Table 6. Band gap of some solids
Material	Eg (eV)
CeRh₂Si₂	0
rhodium(III) sulfide	0.8
uranium rhodium germanide	0
BiRhO₃	1.3
Rh₃La₇	0
LaRhGe₃	0
Rh₃Si₅Y₂	0
RhW	0
La₂Rh₃Si₅	0
Rh₃Y	0